The forbidden gap is 3.76 eV for Ca0.95Mn0.05MoO4, 4.5 eV for NaAl(MoO4)2, 4.0 eV for La2NiO4 and 1.44 eV for K2Fe4O7.